Consider sodium bismuthate(V) (NaBiO₃), which has a bandgap of 2.6 eV.

The bandgap in BiOBr0.875I0.125 amounts to about 2.0 eV.